| Crystal | Band-gap energy (eV) |
|---|---|
| Li0.6Ag0.4GaS2 | 3.4 |
| LiNiPO4 | 5.1 |
| Li2IrO3 | 0.34 |
| Li2SrSiS4 | 3.94 |
| LiBiO3 | 1.63 |
| Li2IrSi3 | 0 |
| Li6PS5I | 3.91 |
| Li2Mg2Ge2S6 | 3.18 |
| Li2HgSnSe4 | 1.93 |
| Li2O | 8.0 |